For GdMo6S8, the band gap is zero.

BaGeOS2 is a wide-gap material with a band gap of about 4.43 eV.

E_g(PtS) = 0.64 eV.

Another example is PbGa4S7, with a band gap of 3.08 eV.

PbSb2S4 possesses a band gap of 1.13 eV.

SnS0.83Se1.17 is a semiconductor whose band gap is about 1.53 eV.